What is the bandgap of ZnBi12O20? It is around 2.69 eV.

For Bi2InNbO7, E_g = 2.7 eV.

With a bandgap of approximately 3.65 eV, Gd3WO6Cl3 is a wide-gap material.

E_g(tricalcium tungstate) = 3.6 eV.